Table 6. Band-gap energy of some solids
Material	$E_g$ (eV)
Cu3LiSn2O6	2.2
Y2GdSbO7	2.44
PbBi2O6	1.92
K2SrTa2O7	3.8
holmium orthovanadate	3.79
lithium metatantalate	4.7
zinc metastannate	3.5
hexavanadium tridecaoxide (V6O13)	0.12
SrGeO3 (Pm-3m)	2.7
nickel orthotellurate (Ni3TeO6)	2.6